CuGeO3 (Pmma): Néel temperature (long-range antiferromagnetic order coexisting with spin-Peierls dimerisation, approximate) with 0.7% of Ge replaced by Si | measured | value 4 K